The band gap is 2.8 eV in Ba3In2O6, against 0.64 eV in Ca5In2Sb6.